{"formula": "LaCo0.7Ni0.3O3 (R-3c, 295 K)", "source": "measured", "unit cell": "a = 5.46 Å, c = 13.12 Å"}
{"formula": "K3BiSe3 (P213, 100 K)", "source": "measured", "unit cell": "a = 9.72 Å, 32.8 Å³ per atom"}
{"formula": "NiP5HO14 (P21/c, 299 K)", "source": "measured", "unit cell": "12.0 Å³ per atom"}
{"formula": "Eu2Ir2O7 (Fd-3m, cubic pyrochlore, 100 K)", "source": "measured", "unit cell": "a = 10.27 Å"}
{"formula": "TlHgAs3S6 (P21/c)", "source": "measured", "unit cell": "24.6 Å³ per atom"}
{"formula": "KNaO (P4/nmm)", "source": "measured", "unit cell": "a = 4 Å, c = 6.21 Å"}
{"formula": "Ca7Ni4Sn13 (P4/m)", "source": "measured", "unit cell": "a = 11.2 Å, c = 4.59 Å, 24.0 Å³ per atom"}
{"formula": "TiBrO (Pmmn)", "source": "measured", "unit cell": "c = 8.53 Å"}
{"formula": "YbAsO4 (I41/amd)", "source": "measured", "unit cell": "a = 6.97 Å, c = 6.24 Å"}
{"formula": "CuTeSeI (P21/c, powder)", "source": "measured", "unit cell": "a = 8.44 Å, b = 4.77 Å"}
{"formula": "C4H9N5 (C2/c, 150 K)", "source": "measured", "unit cell": "8.7 Å³ per atom"}
{"formula": "NdBPd3 (Pm-3m)", "source": "measured", "unit cell": "a = 4.19 Å, 14.7 Å³ per atom"}